Reported measurements

- Ge (Fd-3m): spin orbit splitting (experimental) 0.29 eV